Task: give the experimental result for CaSi (Cmcm, film).
Answer: highest zone-centre phonon 355.9 cm⁻¹

Task: give the experimental result for TbVO4 (I41/amd).
Answer: highest zone-centre phonon 885 cm⁻¹

Task: give the experimental result for MoO3 (Pnma, powder, orthorhombic alpha).
Answer: highest zone-centre phonon 994 cm⁻¹

Task: give the experimental result for Te (P3121, hexagonal (trigonal) tellurium).
Answer: highest zone-centre phonon 141.1 cm⁻¹

Q: What highest zone-centre phonon has been measured for Se (P3221)?
A: 237 cm⁻¹.

Q: What highest zone-centre phonon has been measured for Ti3SiC2 (P63/mmc)?
A: 673 cm⁻¹.

Q: What highest zone-centre phonon has been measured for CsO2 (I4/mmm, 300 K)?
A: 1137 cm⁻¹.

Task: give the experimental result for Bi (R-3m, rhombohedral (A7)).
Answer: highest zone-centre phonon 98 cm⁻¹

Task: give the experimental result for CsI (Pm-3m, give or take 1.7).
Answer: highest zone-centre phonon 63.7 cm⁻¹

Q: What highest zone-centre phonon has been measured for SrMoO4 (I41/a, powder)?
A: 886 cm⁻¹.

Q: What highest zone-centre phonon has been measured for SmScO3 (Pnma, 295 K)?
A: 665 cm⁻¹.

Q: What highest zone-centre phonon has been measured for CuCrO2 (R-3m, 3-layer polytype, powder)?
A: 702.7 cm⁻¹.

Q: What highest zone-centre phonon has been measured for Bi2Te3 (R-3m, tetradymite)?
A: 134 cm⁻¹.

Task: give the experimental result for InSe (P-6m2, nanostructure).
Answer: highest zone-centre phonon 226.5 cm⁻¹

Q: What highest zone-centre phonon has been measured for CF (P-3m1, layered graphite monofluoride (CF)n, 295 K)?
A: 1345 cm⁻¹.

Q: What highest zone-centre phonon has been measured for CdCr2O4 (Fd-3m, cubic spinel, 290 K)?
A: 647 cm⁻¹.

Task: give the experimental result for MgTi2O5 (Cmcm).
Answer: highest zone-centre phonon 782.5 cm⁻¹

Task: give the experimental result for Fe2O3 (R-3c, powder, corundum-type alpha).
Answer: highest zone-centre phonon 614 cm⁻¹

Q: What highest zone-centre phonon has been measured for GdAl3(BO3)4 (R32, powder)?
A: 1352 cm⁻¹.

Task: give the experimental result for NiFe2O4 (Fd-3m, 295 K).
Answer: highest zone-centre phonon 705 cm⁻¹

Q: What highest zone-centre phonon has been measured for Ni2P2S6 (C2/m, monoclinic layered, 4 K)?
A: 589.6 cm⁻¹.

Q: What highest zone-centre phonon has been measured for Ta2Se8I (I422, 295 K)?
A: 271 cm⁻¹.

Task: give the experimental result for MgSiO3 (Pbca, 60 K).
Answer: highest zone-centre phonon 1152 cm⁻¹

Task: give the experimental result for C12H30I4N2 (C2/m).
Answer: highest zone-centre phonon 3011 cm⁻¹

Task: give the experimental result for Na2C2O4 (P21/c).
Answer: highest zone-centre phonon 1643 cm⁻¹

Q: What highest zone-centre phonon has been measured for PdS (P42/m, ceramic, tetragonal PdS, 10 K)?
A: 400.1 cm⁻¹.

Task: give the experimental result for NiFe2O4 (Fd-3m, inverse spinel, 300 K).
Answer: highest zone-centre phonon 704 cm⁻¹

Q: What highest zone-centre phonon has been measured for BaH2Cl2O7 (C2/c, 90 K)?
A: 3582 cm⁻¹.

Task: give the experimental result for Pb0.4Sn0.4In0.2Te (Fm-3m, 1.7 K).
Answer: highest zone-centre phonon 38.71 cm⁻¹

Task: give the experimental result for Mn2Ga2S5 (P-3m1).
Answer: highest zone-centre phonon 432 cm⁻¹

Task: give the experimental result for YbRu2Ge2 (I4/mmm, tetragonal ThCr2Si2-type, 13 K).
Answer: highest zone-centre phonon 301 cm⁻¹

Q: What highest zone-centre phonon has been measured for BaTiO3 (P4mm, powder, tetragonal perovskite, 300 K)?
A: 518 cm⁻¹.